Na3VS3O12 (R-3, 293 K) | measured | unit cell a = 13.44 Å, c = 9.09 Å, 12.5 Å³ per atom
Ni20Sn3B6 (Fm-3m) | measured | unit cell a = 10.6 Å, 10.3 Å³ per atom
Cs2O2 (Immm) | measured | unit cell a = 4.32 Å
MgO (Fm-3m) | measured | unit cell a = 4.21 Å, 9.3 Å³ per atom
CrGe (P213) | measured | unit cell a = 4.8 Å
Au0.40Fe0.60 (Fm-3m, 300 K) | measured | unit cell a = 3.86 Å
NiS2 (Pa-3) | measured | unit cell a = 5.69 Å, 15.3 Å³ per atom
U0.5Lu0.5O2 (Fm-3m) | measured | unit cell a = 5.31 Å
LiBr (Fm-3m, 300 K) | measured | unit cell a = 5.5 Å
CoH8I2O10 (P21/c) | measured | unit cell 10.9 Å³ per atom
SrCrO3 (Pm-3m, cubic perovskite) | measured | unit cell a = 3.82 Å
HfNbP (Pnma, powder) | measured | unit cell a = 6.85 Å, b = 3.52 Å, c = 8.3 Å